Consider HgI, which has a bandgap of around 2.37 eV.

Ge38Sb8I8 is a semiconductor with a bandgap of 1.16 eV.

How wide is the bandgap in Cs2TeBr4I2? It's 1.73 eV.

The conduction band of PbSbO2I lies around 2.48 eV above its valence band.

It takes around 1.32 eV to lift an electron across the bandgap of TeI (α).

Eg(IrI3) = 1.49 eV.